The gap of nickel monosilicide is 0 eV, as it is metallic. LaNi9Si4 has no gap: it is a metal. Copper zinc silicon selenide (Cu2ZnSiSe4) is a semiconductor with a gap of 2.2 eV. For LaPdSi3, the gap is zero.